Gap
- PuPt₃: 0 eV
- Nb₅OPt₃: 0 eV
- CaPtSi₃: 0 eV
- YPtIn: 0 eV
- V₃Pt: 0 eV
- (NH₄)₂PtI₆: 1.36 eV
- CePt₂In₇: 0 eV
- CePtIn: 0 eV
- PuRh₃: 0 eV
- Pu₃S₄: 0.5 eV